Consider dibismuth trimolybdenum dodecaoxide (Bi2Mo3O12), which has a band gap of around 2.88 eV.

The band gap of Mo0.8Rh0.2 is 0 eV, as it is metallic.

The valence and conduction bands of Y2Mo4O15 are separated by 3.5 eV.

It takes 2.59 eV to lift an electron across the band gap of Bi4MoWO12.

MoVC is a metal ($E_g$ = 0 eV).

Magnesium molybdate exhibits a band gap of approximately 4.97 eV.